Bandgap
- Al4SiO8: 7.7 eV
- silicon (Si): 1.12 eV
- triboron silicide (SiB3): 2.0 eV
- NdPt3Si: 0 eV
- silicon arsenide: 1.45 eV
- SrMg3SiN4: 3.9 eV